Experimental results

formula & method & unit cell \\
\hline
PCF3 (P21/c) & experiment & 15.7 Å³ per atom \\
Eu6Sb6S17 (P212121, 193 K) & experiment & a = 8.24 Å, b = 15.24 Å, c = 22.72 Å, 24.6 Å³ per atom \\
La3InN (Pm-3m, powder) & experiment & a = 5.13 Å \\
NpPd3 (Pm-3m, powder) & experiment & a = 4.07 Å \\
MnTe2O5 (P42/nbc) & experiment & a = 8.82 Å, c = 13.04 Å, 15.9 Å³ per atom \\
Rb2LiFeF6 (R-3m) & experiment & a = 5.88 Å, c = 28.79 Å, 14.4 Å³ per atom \\
Ti5RhSb2 (I4/mcm) & experiment & c = 5.31 Å \\
CsCoF3 (R-3m) & experiment & a = 6.19 Å, c = 22.61 Å, 16.7 Å³ per atom \\
La(In2Ni)3 (Pmmn) & experiment & a = 4.39 Å, b = 7.57 Å, c = 12.11 Å \\
Cu2SO5 (C2/m) & experiment & 11.9 Å³ per atom \\
C10H8CdCl2N2 (Pban, 120 K) & experiment & a = 11.8 Å, b = 12.08 Å, c = 3.77 Å, 11.7 Å³ per atom \\
U2CrN3 (Immm, powder) & experiment & c = 12.33 Å \\
Li0.9455Ag0.0545CeSO (P4/nmm, 298 K) & experiment & a = 3.98 Å, c = 8.71 Å \\
Li7MnN4 (P-43n, 293 K) & experiment & a = 9.56 Å, 9.1 Å³ per atom \\
LuNbO4 (C2/c, powder) & experiment & b = 10.82 Å \\
Fe2TiO5 (Cmcm, pseudobrookite, orthorhombic, Fe/Ti disordered, Cmcm setting) & experiment & a = 3.73 Å, b = 9.81 Å \\
ErNi2Ge2 (I4/mmm, powder) & experiment & a = 4.02 Å, c = 9.76 Å \\
Na2OsO4 (P-62m, powder, hexagonal, 300 K) & experiment & a = 9.61 Å, c = 3.16 Å \\
K2TiCl6 (Fm-3m) & experiment & a = 9.79 Å, 26.1 Å³ per atom \\
V2CoO4 (Fd-3m, powder, 280 K) & experiment & a = 8.4 Å \\
RhPb2 (I4/mcm) & experiment & a = 6.67 Å, c = 5.83 Å, 21.6 Å³ per atom \\
K3EuGe3H2O10 (Pnma, 296 K) & experiment & a = 13.71 Å, b = 13.72 Å, c = 6.11 Å, 15.1 Å³ per atom \\
Fe0.9Ni2.1(PO4)2 (P21/c, 295 K) & experiment & a = 5.91 Å, c = 10.22 Å \\
ZrNi2 (Fd-3m, polycrystal) & experiment & a = 6.9 Å \\